- KGdCO3F2 (Fddd): unit cell (measured) a = 7.006 Å, b = 11.181 Å, c = 21.865 Å, 13.38 Å³ per atom
- SmCoGa4 (Cmcm): unit cell (measured) a = 4.125 Å, b = 15.608 Å, c = 6.456 Å
- CrCl3 (C2/m, powder): unit cell (measured) a = 5.958 Å, b = 10.333 Å, c = 6.11 Å
- La3BWO9 (P63, powder, hexagonal, 300 K): unit cell (measured) a = 8.84 Å, c = 5.583 Å